Table 2. Gap of some solids
Material	$E_g$ (eV)
AuIn₅Te₈	0.77
Ba₂ZnTeO₆	3.52
lithium gallium telluride	2.31
dithallium tritelluride	0.7
Sr2Ni0.6Zn0.4TeO6	3.8
Ga₂SeTe₂	1.27
Hg₂GeTe₄	0.4
Hg₃Te₂Br₂	2.7
lanthanum tritelluride	0
YCuTe₂	0.6